V3PN is metallic, so its forbidden gap is 0 eV.

V3Sn is a metallic conductor, and has no forbidden gap.

The valence and conduction bands of cerium orthovanadate are separated by around 1.8 eV.

For tetravanadium heptoxide (V4O7), E_g = 0.15 eV.

How wide is the forbidden gap in V2PbO6? It's approximately 2.6 eV.

Consider Ti0.993V0.007O2, which has a forbidden gap of 3.18 eV.